B₂Ir₃La is a metallic conductor, and has no gap.

La₅Si₃ is a metal (E_g = 0 eV).

For La₂C₂I₂, the gap is zero.

Lanthanum bromide (LaBr₃) is an insulator whose gap is 5.3 eV.

Lanthanum carbide is a metallic conductor, and has no gap.

La₃GaS₅O has a 2.3 eV gap.

The gap of LaMg₃ is 0 eV, as it is metallic.

The gap of Na₂La₂Ti₃O₁₀ is 3.5 eV.

What is the gap of La₃NbO₇? It is 3.9 eV.

The gap of LaFe₄Sb₁₂ is 0 eV, as it is metallic.